Take the forbidden gap of Sr(SbO₃)₂ to be 5.0 eV. Ca₃AlSb₃ has a 0.65 eV forbidden gap. How wide is the forbidden gap in Mg(SbO₃)₂? It's approximately 4.05 eV. The forbidden gap in GaSb amounts to approximately 0.7 eV.